compound & method & value [A per unit x] \\
\hline
InTe (I4/mcm, polycrystal): Slope da/dx of the lattice constant a with Se fraction x in InTe1-xSex, linear fit over x = 0 to 0.5 (a = 8.4343 A at x = 0); negative means a shrinks as Se replaces Te & experiment & -0.284 \\